GaF3 exhibits a band gap of 9.8 eV. $E_g$(SnI2(O3F)2) = 4.08 eV. For MnF2, the band gap is 9.0 eV. With a band gap of 9.9 eV, CsF is an insulator. SrFBiS2 has a 1.07 eV band gap. AgF2 exhibits a band gap of approximately 2.2 eV. With a band gap of 3.51 eV, Sr3Ti2O5F4 is a wide-gap material. Take the band gap of NaF to be 11.5 eV. LiYF4 has a 10.3 eV band gap. LaS0.108Se0.892F is a semiconductor whose band gap is 2.23 eV.